For Hg3S2I2, $E_g$ = 2.25 eV.

CrI3 is known to have a band gap of 1.2 eV.

What is the band gap of I? It is 1.3 eV.

Cs3Bi2Br4.44I4.56 and CdI2 have band gaps of 2.13 and 3.5 eV, respectively.

It takes 2.6 eV to lift an electron across the band gap of NaAu(IO3)4.